The conduction band of Cs2SnCl5.77Br0.23 lies 4.63 eV above its valence band.

For Cs2HgSe2, the band gap is about 2.9 eV.

Cs2HgSn3S8 is characterized by a band gap of around 2.72 eV.

Cs2AgF4 exhibits a band gap of 2.2 eV.

Cs4CuSb2Cl12 has a 1.0 eV band gap.

With a band gap of 3.5 eV, CsHf0.5W1.5O6 is a wide-gap material.